[experimental] SnO (P4/nmm, film): Lower bound on the solubility of Ga in SnO films grown by MBE at 350-400 degC: the highest Ga concentration (about 2.2% of the Sn sites) at which the film was still phase-pure SnO. At 1.2e21 cm-3 (about 4%) beta-Ga2O3 appeared and the SnO reflection was lost. A growth limit, not an equilibrium one: value = 6.4 1e20 cm-3